The bandgap is 1.51 eV for Cd0.9766Zn0.0234Te, 1.52 eV for tritellurium dichloride (Te₃Cl₂), 4.1 eV for calcium telluride, 1.04 eV for cuprous telluride (Cu₂Te), 0.33 eV for tellurium and 2.03 eV for Hg₂TeBr₃.